The band gap is 4.1 eV for tantalum dioxide fluoride (TaO₂F), 3.6 eV for KTa0.5Nb0.5O3, 0 eV for RhTa, 0 eV for MnTa₃S₆, 4.7 eV for strontium yttrium tantalate (Sr₂YTaO₆) and 0 eV for Ta₃Al.